Researchers measured Cs3Re2Cl10O (I4/mmm) and found that its unit cell is a = 7.393 Å, c = 17.51 Å, 29.91 Å³ per atom. When Ti2GeC (P63/mmc, powder) is measured, the unit cell is c = 12.93 Å.